| Crystal | Band gap (eV) |
|---|---|
| iron monoboride | 0 |
| Bi4B2O9 | 3.02 |
| iron(II) pyroborate (Fe2B2O5) | 3.6 |
| ytterbium hexaboride (YbB6) | 0.3 |